The accepted value for the gap of gadolinium orthoaluminate (GdAlO3) is about 7.08 eV.

Quicklime is an insulator whose gap is approximately 7.0 eV.